Pb2Nb2Se4O15 possesses a bandgap of about 3.15 eV.

$E_g$(KTbSe4) = 1.65 eV.

Mo4Ru2Se8 exhibits a bandgap of 1.3 eV.

It takes 0.93 eV to lift an electron across the bandgap of SnSe0.87S0.1I0.03.